Task: give the experimental result for NaMg2V3O10 (P-1, 293 K).
Answer: unit cell 12.6 Å³ per atom

Task: give the experimental result for CsSnBr3 (Pm-3m, powder, cubic perovskite).
Answer: unit cell a = 5.78 Å

Task: give the experimental result for Si3H9N (P-1).
Answer: unit cell 12.5 Å³ per atom

Task: give the experimental result for Lu2Ge2O7 (P41212).
Answer: unit cell a = 6.73 Å, c = 12.22 Å, 12.6 Å³ per atom

Q: What unit cell has been measured for Eu2Ti2O7 (Fd-3m, 293 K)?
A: a = 10.21 Å, 12.1 Å³ per atom.

Task: give the experimental result for In0.8Ni0.2TaO3.9 (P2/c).
Answer: unit cell c = 5.15 Å

Task: give the experimental result for K6Zn3Cl10 (Pna21).
Answer: unit cell a = 26.74 Å, b = 12.4 Å, c = 7.25 Å, 31.6 Å³ per atom

Q: What unit cell has been measured for NdRh6Si4 (P-6m2)?
A: a = 6.98 Å, c = 3.78 Å.

Task: give the experimental result for Hf0.8Zr0.2B2 (P6/mmm, 76.5% dense).
Answer: unit cell a = 3.14 Å, c = 3.48 Å

Task: give the experimental result for Mn3As (Cmcm).
Answer: unit cell a = 3.79 Å

Q: What unit cell has been measured for RhO2 (P42/mnm, powder)?
A: a = 4.49 Å, c = 3.09 Å.

Q: What unit cell has been measured for Tl3AgTe2 (P21/c)?
A: 30.1 Å³ per atom.